| Material | Eg (eV) |
|---|---|
| Li2ZnSnSe4 | 2.0 |
| Cd0.37Zn0.63Se | 2.23 |